Reported measurements

formula, source, Vickers hardness [GPa]
ReB2 (P63/mmc), measured, 30.1
"AuSn (P63/mmc, polycrystal, load 9.8 N)", measured, 1.4
InAs (F-43m), measured, 3
FeSe2 (Pnnm), measured, 9
Zn13Fe (C2/m), measured, 2.04
"CrSi2 (P6222, (1-100) face)", measured, 11.2
"Pt0.949Ir0.051 (Fm-3m, load 9.81 N)", measured, 0.794
"Sc2O3 (Ia-3, polycrystal, 99.8% dense, load 3 N)", measured, 10.8